The conduction band of InPS₄ lies around 3.44 eV above its valence band.

Ba3In2O5Cu2S1.5Se0.5's forbidden gap is about 1.65 eV.

The conduction band of IrS₂ lies about 0.9 eV above its valence band.

NbS₂Cl₂ is characterized by a forbidden gap of 1.89 eV.